The band-gap energy is 0 eV for SrIrO₃, 1.65 eV for Sr1.3Pb0.7GeSe4, 3.8 eV for Sr₂GaNbO₆, 6.1 eV for SrY₂O₄, 2.36 eV for Sr₂CrNbO₆ and 3.52 eV for Sr₂ZnSn₂OS₆.